[measured] Mo (Im-3m): Upper limit on the solid solubility of Ce in bcc Mo: less than 0.07 at.% Ce (under 0.1 wt.%) dissolves, so Ce is nearly insoluble in Mo. This is a bound, not a measured value of the limit, and no temperature is stated: value = 0.07 at.% Ce